LiLa3GeS7 is characterized by a bandgap of 3.02 eV.

Eg(Cu1.95Zn1.00Ge0.37Si0.64Se4) = 1.78 eV.

ZnGeAs2 is characterized by a bandgap of around 1.15 eV.

Ag2CdGeS4 is a semiconductor whose bandgap is 2.32 eV.

For ErAgGe, the bandgap is zero.

GeSbBiTe4 possesses a bandgap of 0.2 eV.

TaGe2 is a metal (Eg = 0 eV).

What is the bandgap of Ge5Ir3La2? It has none, as it is a metal.

La4Ge3S6O6 is characterized by a bandgap of around 3.67 eV.

Mo5Ge3 is a metallic conductor, and has no bandgap.